Some typical values of the bandgap are 1.38 eV for Tb4O4Se3, 1.62 eV for Cu3TbS3, 0 eV for TbCo9Si4, 4.0 eV for terbium orthotantalate, 1.3 eV for manganese telluride, 0.42 eV for TlFeTe2, 0.7 eV for germanium(II) telluride (GeTe), 1.66 eV for Cd0.95Mn0.05Te, 0 eV for lanthanum monotelluride (LaTe) and 1.53 eV for Zn3Ga2Te6.